The conduction band of KHgAs lies 0.14 eV above its valence band. Potassium calcium trifluoride (KCaF₃) exhibits a bandgap of around 10.86 eV. $E_g$(K₇TaAs₄) = 1.8 eV. K₆CdTe₄'s bandgap is 2.51 eV.